The gap of LaPt2B2C is 0 eV, as it is metallic. B4Rh4Tm is a metal, with no gap. For CaB6, the gap is 1.0 eV. OsB2 is a metal, with no gap.